Cr3Ge is a metallic conductor, and has no energy gap. What is the energy gap of SrCrO4? It is about 2.44 eV. CrAg(PS3)2's energy gap is 1.32 eV. The energy gap is 3.4 eV in Cr2O3, against 2.3 eV in PbCrO4. Cr2GeC is a metallic conductor, and has no energy gap. With an energy gap of about 0.17 eV, Sb1.97Cr0.03Te3 is a narrow-gap material. CrAsRh has no energy gap: it is a metal. Cr3B4 has an energy gap of 0 eV. It is a metal. CrSb2 exhibits an energy gap of 0.16 eV.